For MoC, the bandgap is zero.

C2ReW is a metal (E_g = 0 eV).

C8H6Cl2N2 (E_g = 3.8 eV) is a wide-gap material.

MoC0.5 is a metallic conductor, and has no bandgap.